Band gap
- RbHfCuSe3: 1.2 eV
- CsCuZrS3: 1.42 eV
- copper diphosphide: 1.55 eV
- copper(II) niobate (CuNb2O6): 1.9 eV
- CuIn5S8: 1.3 eV
- LiCu3TiS4: 2.23 eV